LaLuO3
Band gap: 5.6 eV

Sr0.93La0.07TiO3
Band gap: 3.15 eV

LaRh5
Band gap: 0 eV

La2Au3Sn6
Band gap: 0 eV

LaGa2
Band gap: 0 eV

LaVSb3
Band gap: 0 eV

La5Rh4
Band gap: 0 eV

La2CuSbS5
Band gap: 2.06 eV

La4Bi3
Band gap: 0 eV

LaPt2Si2
Band gap: 0 eV